YB2Ru3 is a metal (Eg = 0 eV).

The band gap of ThPd2B2C is 0 eV, as it is metallic.

Zn4B6O13 has a 5.8 eV band gap.

MgB2 is a metallic conductor, and has no band gap.

B2OsSc has a band gap of 0 eV. It is a metal.

PrB2Rh2C has no band gap: it is a metal.